| formula | refractive index, experimental |
|---|---|
| Rb2SnCl6 (Fm-3m, powder, at 589 nm) | 1.665 |
| Al0.097Ga0.903As (F-43m, at 1300 nm, zinc blende, 293 K) | 3.37 |
| C6H6 (Pbca, film, at 670 nm, 100 K) | 1.62 |
| BaGa4Se7 (Pc, at 1970 nm, middle principal value, 298 K) | 2.4699 |